| Material | Gap (eV) |
|---|---|
| SrZnSnSe₄ | 2.14 |
| CuRh₂Se₄ | 0 |
| Ga₂GeSnSe₆ | 1.98 |
| SnZr0.58Ti0.42Se3 | 0.78 |
| Al0.9In1.1Se3 | 2.3 |
| La₂SnSe₅ | 1.65 |